The band gap is 4.48 eV for BaZn(TeO3)Cl2, 2.27 eV for Ta0.5Hf0.5N0.5O1.5, 3.1 eV for RbVO3 and 5.87 eV for Gd3Al5O12.